Potassium chlorate (KClO3) exhibits a gap of approximately 8.0 eV. Lanthanum manganese oxide is a semiconductor with a gap of 1.1 eV.